{"formula": "Ba2YRuO6 (Fm-3m, powder, 297.5 K)", "source": "experimental", "unit cell": "a = 8.336 Å"}
{"formula": "RbSb (P212121)", "source": "experimental", "unit cell": "a = 7.315 Å, b = 7.197 Å, c = 12.815 Å"}
{"formula": "BH4C6BrO2 (C2/c, 120 K)", "source": "experimental", "unit cell": "12.09 Å³ per atom"}
{"formula": "KAs4BrO6 (P6/mmm)", "source": "experimental", "unit cell": "a = 5.257 Å, c = 8.955 Å, 17.86 Å³ per atom"}
{"formula": "Fe0.5Cu0.5Cr2S4 (Fd-3m)", "source": "experimental", "unit cell": "a = 9.926 Å"}
{"formula": "Nb5Ga3 (I4/mcm)", "source": "experimental", "unit cell": "a = 10.301 Å, c = 5.06 Å"}
{"formula": "KCON4H (P21/c, 298 K)", "source": "experimental", "unit cell": "13.24 Å³ per atom"}
{"formula": "TiZnO3 (R-3)", "source": "experimental", "unit cell": "a = 5.078 Å, c = 13.924 Å"}